Another example is Eu(MgBi)2, with a band gap of 0.3 eV.

Cs2BiAgBr6 has a 2.19 eV band gap.

Bi12SiO20 is a wide-gap material whose band gap is about 3.25 eV.

$E_g$(Bi2O3 (α)) = 2.85 eV.